[measured] OsAsS (P21/c, powder): unit cell = a = 5.964 Å, b = 5.925 Å
[measured] Zn2SiO4 (R-3): unit cell = a = 13.949 Å, c = 9.288 Å, 12.42 Å³ per atom
[measured] C4H3NSCl2 (P21/c, 293 K): unit cell = 15.05 Å³ per atom
[measured] Mg6Cu16Si7 (Fm-3m): unit cell = a = 11.65 Å
[measured] CdS (F-43m): unit cell = a = 5.832 Å
[measured] H5ClO2 (P21/c): unit cell = 9.90 Å³ per atom
[measured] HfSiIr (Pnma, polycrystal): unit cell = a = 6.523 Å, b = 3.912 Å, c = 7.353 Å
[measured] TlBi2 (P6/mmm, powder, hexagonal AlB2-type): unit cell = a = 5.68 Å, c = 3.37 Å
[measured] K2SmF5 (Pna21): unit cell = a = 10.8 Å, b = 6.62 Å, c = 7.51 Å, 16.78 Å³ per atom
[measured] C8H19AlCl2N2 (P21, 100 K): unit cell = 9.81 Å³ per atom
[measured] Ce2CoIn8 (P4/mmm, polycrystal, 295 K): unit cell = c = 12.25 Å
[measured] Pb4Fe3O8Cl (P4/mmm, powder, 10 K): unit cell = a = 3.905 Å, c = 15.252 Å